For RbTiPO5, the energy gap is 3.35 eV.

How wide is the energy gap in Y2O3? It's 5.6 eV.